formula & method & optical gap [eV] \\
\hline
Rb2ZrCl4Br2 (Fm-3m, optical band gap) & experiment & 3.8 \\
Zn3N2 (Ia-3, optical transmission) & experiment & 1.3 \\